The band gap is 1.0 eV for SrB₆, 0.3 eV for Pr0.5Sr0.5MnO3, 3.1 eV for SrCuSF, 1.65 eV for Sr1.31Pb0.69GeSe4, 3.83 eV for Sr₂GaSbO₆, 2.6 eV for SrCdGeS₄, 2.01 eV for SrNb₂V₂O₁₁, 1.42 eV for SrCuO₂, 0 eV for SrRu₄Sb₁₂ and 1.15 eV for Sr3.00N0.92O0.060Sb1.00.